PbTb2Te4 exhibits a band gap of approximately 0.49 eV.

How wide is the band gap in Lu0.5Tb0.5VO4? It's approximately 3.0 eV.